What is the band gap of Cu0.735Ga0.71Ge0.285S2? It is around 2.11 eV.

CuAgZnSnS4 (E_g = 1.4 eV) is a semiconductor.